Band gap
- CePt3Si: 0 eV
- Cu2CeSe3: 0.22 eV
- CeNiIn4: 0 eV
- CeIrIn5: 0 eV
- CeRh2: 0 eV
- Ce3Sb4Au3: 0.07 eV